What is the forbidden gap of PdCoO2? It has none, as it is a metal.

CoLa3 has a forbidden gap of 0 eV. It is a metal.

It takes 1.38 eV to lift an electron across the forbidden gap of CuCo2O4.

UCo2Zn20 has a forbidden gap of 0 eV. It is a metal.

Cs3Sb1.48Bi0.52Cl9 is a semiconductor. Its forbidden gap is about 2.83 eV.

CsSnCl1.5Br1.5 is a semiconductor. Its forbidden gap is around 2.26 eV.